CsSn0.61Ge0.39Br3 (Pm-3m, 296 K) by measurement -> unit cell a = 5.736 Å
Sb2Pt (Pa-3) by measurement -> unit cell a = 6.441 Å, 22.27 Å³ per atom